Experimental results

## ThSeO (P4/nmm)
Experimental results
unit cell: c = 7.01 Å

## Mg0.8Ni0.2Al2O4 (Fd-3m)
Experimental results
unit cell: a = 8.075 Å

## Ti2Pd3 (Cmcm)
Experimental results
unit cell: a = 14.33 Å, b = 4.64 Å, c = 4.61 Å, 15.33 Å³ per atom

## RbAuF4 (I4/mcm)
Experimental results
unit cell: a = 6.18 Å, c = 11.85 Å, 18.86 Å³ per atom

## B6H13C3N4 (P21/c, 296 K)
Experimental results
unit cell: 8.74 Å³ per atom

## Sm0.65Sr0.35MnO3 (P2/c, ceramic, monoclinically distorted perovskite, 300 K)
Experimental results
unit cell: a = 5.438 Å, b = 5.449 Å, c = 7.677 Å

## Mo3H9Br3Cl4O4 (P21/c)
Experimental results
unit cell: 16.36 Å³ per atom

## LiCu2O2 (Pnma, orthorhombic zigzag-ladder structure, Pnma setting, 300 K)
Experimental results
unit cell: a = 5.726 Å, b = 2.859 Å, c = 12.414 Å

## C5H6IN3O2 (P212121, 173 K)
Experimental results
unit cell: a = 6.702 Å, b = 9.243 Å, c = 13.476 Å

## FeSc2S4 (Fd-3m, normal cubic spinel, 300 K)
Experimental results
unit cell: a = 10.519 Å

## YVO3 (P21/c, powder, monoclinic distorted perovskite, G-type orbital order, P21/a setting, 140 K)
Experimental results
unit cell: a = 5.616 Å, b = 5.274 Å, c = 7.542 Å

## MgCoGe (P4/nmm)
Experimental results
unit cell: a = 3.896 Å, c = 6.193 Å

## CsAg7S4 (P4/n)
Experimental results
unit cell: a = 11.091 Å, c = 8.523 Å, 21.84 Å³ per atom

## FeV2S4 (C2/m, powder)
Experimental results
unit cell: c = 5.853 Å

## TiCl3 (P-31c)
Experimental results
unit cell: a = 6.143 Å, c = 11.718 Å, 23.93 Å³ per atom

## ZrGaPd2 (Fm-3m, polycrystal)
Experimental results
unit cell: a = 6.375 Å

## BaCuB2O5 (C2)
Experimental results
unit cell: 13.04 Å³ per atom

## C5H5S3 (P212121, 293 K)
Experimental results
unit cell: a = 9.158 Å, b = 11.049 Å, c = 13.757 Å, 13.38 Å³ per atom

## H7C6SClO4 (P212121, 100 K)
Experimental results
unit cell: a = 6.677 Å, b = 10.966 Å, c = 11.018 Å, 10.61 Å³ per atom

## CaAl2Si2 (P-3m1, trigonal CaAl2Si2-type, 298 K)
Experimental results
unit cell: a = 4.137 Å, c = 7.131 Å

## MnO2 (P42/mnm)
Experimental results
unit cell: a = 4.404 Å, c = 2.877 Å, 9.30 Å³ per atom

## UMn2 (Fd-3m)
Experimental results
unit cell: a = 7.157 Å, 15.28 Å³ per atom

## GdAg (Pm-3m)
Experimental results
unit cell: a = 3.672 Å, 24.76 Å³ per atom

## H6C5N4O (P21, 295 K)
Experimental results
unit cell: 9.37 Å³ per atom

## MgPbF6 (R-3)
Experimental results
unit cell: a = 5.25 Å, c = 13.96 Å

## Mn3SnC (Pm-3m, powder, cubic antiperovskite, 300 K)
Experimental results
unit cell: a = 3.989 Å

## V0.5W0.5 (Im-3m)
Experimental results
unit cell: a = 3.1 Å

## Li0.90Ag0.10AlSe2 (Pna21)
Experimental results
unit cell: a = 6.826 Å, b = 8.269 Å, c = 6.53 Å

## KMnF3 (Pm-3m, 298 K)
Experimental results
unit cell: a = 4.189 Å, 14.70 Å³ per atom

## CsIrF6 (R-3, powder)
Experimental results
unit cell: a = 7.85 Å

## NaNbO3 (Pm-3m)
Experimental results
unit cell: a = 3.906 Å, 11.92 Å³ per atom

## CaCO3 (P1)
Experimental results
unit cell: 12.36 Å³ per atom